Lanthanum orthotellurate is a wide-gap material with a forbidden gap of 4.3 eV.

For trimanganese tellurate (Mn₃TeO₆), Eg = 2.6 eV.

Ditellurium bromide is a semiconductor whose forbidden gap is 0.6 eV.

Bismuth tellurochloride has a forbidden gap of around 0.7 eV.

Cs₂Cd₃Te₄ exhibits a forbidden gap of 2.45 eV.

For BiGaTeO₆, Eg = 3.49 eV.